What is the band gap of Ge10Ir4Lu5? It has none, as it is a metal.

Pb0.91Ge0.09Se (E_g = 0.28 eV) is a narrow-gap material.